What is the energy gap of PtTl₂? It has none, as it is a metal.

Take the energy gap of Tl₂Hg₃Te₄ to be 0.9 eV.